CeYbS3 is a semiconductor with a band gap of approximately 1.3 eV.

Another example is CdYb2S4, with a band gap of approximately 2.5 eV.

YbAl2 is a metallic conductor, and has no band gap.

The band gap of YbV2BiO8 is 2.6 eV.

YbFe2Al10 has a band gap of 0 eV. It is a metal.

YbNiSn is a metal, with no band gap.

LaYbS3 has a band gap of 1.6 eV.

With a band gap of 4.5 eV, NaYbO2 is a wide-gap material.

What is the band gap of Ge2Pd2Yb? It has none, as it is a metal.

YbTe is a semiconductor. Its band gap is 1.8 eV.